Table 1. Forbidden gap of some solids
Material	E_g (eV)
K₂SnAs₂S₆	1.89
Li0.6Ag0.4GaS2	3.4
rhodium sesquisulfide	0.8
sodium tetrathiovanadate	2.1